The band-gap energy is 0.45 eV for EuZn2Sb2, 1.7 eV for Eu3S4, 0 eV for EuIr2Si2 and 0 eV for EuPt4Ge12.